What is the bandgap of CeZn? It has none, as it is a metal. Another example is CeFe₂Al₁₀, with a bandgap of 0.06 eV. CeAlPd has no bandgap: it is a metal. Ce₂S₃ has a bandgap of 2.0 eV. CeRu₂Ge₂ is a metallic conductor, and has no bandgap. CeMg has a bandgap of 0 eV. It is a metal. Ce₅Si₃ is metallic, so its bandgap is 0 eV. CeCoIn₅ is a metal (Eg = 0 eV). For CeRu₃Si₂, the bandgap is zero. Ce₃Br(SiS₄)₂ is characterized by a bandgap of approximately 2.82 eV.